For Pb5Sb8S17, $E_g$ = 1.5 eV.

TlTaS3 has a band gap of around 0.78 eV.

The band gap of Cs(SbS2)2 (2.05 eV) is narrower than that of LaS0.513Se0.487F (2.35 eV).